| Crystal | E_g (eV) |
|---|---|
| Ba₂CoWO₆ | 2.46 |
| CoCr₂O₄ | 2.5 |
| LaCrGe₃ | 0 |
| CrB | 0 |
| CdCr₂S₄ | 1.6 |
| CrCl₃ | 3.0 |
| Cr₅Si₃ | 0 |
| CdCr₂Se₄ | 1.3 |
| CuCrSnSe₄ | 0.5 |
| SrCrO₄ | 2.44 |